Experimental results

According to lab measurements, LiGaSi2O6 (C2/c, 303 K) has a unit cell of 10.12 Å³ per atom.
In the laboratory, CsMnTe2 (I-4m2, powder) shows a unit cell of a = 4.571 Å.
According to lab measurements, Li8La7Ge10 (Cmmm, 200 K) has a unit cell of a = 6.975 Å, b = 34.029 Å, c = 4.517 Å, 21.44 Å³ per atom.
According to lab measurements, Yb2Ti2O7 (Fd-3m, 293 K) has a unit cell of a = 10.034 Å, 11.48 Å³ per atom.
According to lab measurements, Zn2Hg2OF6 (Fd-3m) has a unit cell of a = 10.333 Å, 12.54 Å³ per atom.
According to lab measurements, Y10Al3Ru (P63/mmc, 293 K) has a unit cell of a = 9.589 Å, c = 9.594 Å, 27.28 Å³ per atom.
In the laboratory, Tb6In23Pt12 (C2/m) shows a unit cell of 20.78 Å³ per atom.
According to lab measurements, MgCO3 (R-3c, powder, calcite structure, 300 K) has a unit cell of a = 4.636 Å, c = 15.017 Å.
In the laboratory, Y2MnCrO6 (Pnma, 295 K) shows a unit cell of c = 5.251 Å.
According to lab measurements, LiNbO3 (R3c, powder, rhombohedral ferroelectric, hexagonal setting) has a unit cell of a = 5.153 Å, c = 13.871 Å.
According to lab measurements, Sr2FeTaO6 (Pnma, 280 K) has a unit cell of c = 5.62 Å.
In the laboratory, ZnPH7C2NO3 (P21/c, 293 K) shows a unit cell of 9.36 Å³ per atom.